What is the band gap of SrNdCuS3? It is 1.94 eV. The conduction band of As4S4 lies approximately 2.5 eV above its valence band. The conduction band of C10H4N4S4 lies 2.61 eV above its valence band. Going from IrS2 to BaPS3, the band gap rises from 0.9 eV to 4.3 eV. Consider BaHf0.54Zr0.46S3, which has a band gap of around 1.94 eV. The band gap of Mo6S3Br6 (1.64 eV) is narrower than that of Na6Pb3(PS4)4 (2.7 eV). It takes approximately 1.05 eV to lift an electron across the band gap of PbSnS3. What is the band gap of ScS? It has none, as it is a metal.